Values from experiment

| formula | value [10^-5 per K], experimental |
|---|---|
| Cu (Fm-3m): Mean temperature coefficient of Young's modulus, (1/E)dE/dT over 0-40 C, of a Ni-rich Cu-Ni alloy with 29.85% Cu, balance Ni (weight or atomic basis not stated in the abstract). Positive means stiffening on warming. This is the maximum over the Cu-Ni composition range; the coefficient is otherwise negative | 2.1 |